| Compound | Band gap (eV) |
|---|---|
| RbCl | 8.29 |
| Cs₄PbCl₆ | 4.37 |
| Te₃Cl₂ | 1.52 |
| CsPb₂Cl₅ | 4.27 |